EuPdIn
Bandgap: 0 eV

InAs0.81P0.19
Bandgap: 0.56 eV

Ga0.6In0.4Sb
Bandgap: 0.4 eV

In2S3
Bandgap: 2.0 eV

Ga0.51In0.49P
Bandgap: 1.9 eV

Rb2InP2S7
Bandgap: 3.23 eV

AgInS2 (chalcopyrite)
Bandgap: 1.9 eV

InSbSe3
Bandgap: 1.1 eV

CaIn2S4
Bandgap: 1.98 eV

In0.93Ga0.07As
Bandgap: 0.48 eV